| Crystal | Band gap (eV) |
|---|---|
| Ti(SnO2)2 | 1.5 |
| BaLa2Ti3O10 | 3.33 |
| Li2La2Ti3O10 | 3.64 |
| bismuth pyrotitanate (Bi2Ti2O7) | 3.0 |
| strontium orthotitanate (Sr2TiO4) | 3.52 |
| Hf0.3Ti0.7Se2 | 0.1 |
| titanium(III) oxide chloride (TiOCl) | 1.8 |
| Ti2S | 0 |
| Ti5S | 0 |
| Ti0.25Zr0.75 | 0 |